Cs₃Sb₂Cl₉
Bandgap: 3.0 eV

Cs₂ZnGe₃Te₈
Bandgap: 1.07 eV

Cs₂ZnGe₃Se₈
Bandgap: 2.31 eV

Cs₂SnCl₆
Bandgap: 3.9 eV

Cs₂SnI₃Br₃
Bandgap: 1.43 eV

Cs₂ZnGe₃S₈
Bandgap: 3.32 eV

CsNdTa₂O₇
Bandgap: 4.4 eV

Cs2SnI5.28Cl0.72
Bandgap: 1.38 eV

Cs2Sn0.25Ti0.75Br6
Bandgap: 1.81 eV

CsGeI₃
Bandgap: 1.6 eV